Take the band gap of Na2Ta4O11 to be 4.3 eV.

Bi4O7 is characterized by a band gap of around 1.82 eV.

The band gap is 4.75 eV in Rb2Cd(SeO3)2, against 3.71 eV in H4Pb3C4Br4O4.